Cd(LuS2)2's bandgap is approximately 2.5 eV. SrCdSiS4 has a wider bandgap (3.61 eV) than Cd0.56Mg0.44Se (2.7 eV). CdFe2O4 is a semiconductor. Its bandgap is 2.3 eV. CdMo6S8 is a metallic conductor, and has no bandgap. Another example is Cd0.95Mn0.05Te, with a bandgap of about 1.66 eV.